Table 4. Bandgap of some solids
Material	E_g (eV)
ErV2BiO8	2.63
V5Ge3	0
AgIn(WO4)2	3.12
CsTaWO6	3.5
Bi2W2O9	3.0
Li4WO5	4.0
Sr2WO5	4.0
Pr3WO6Cl3	3.34
CsLi0.2W1.8O6	3.5
As3W2	0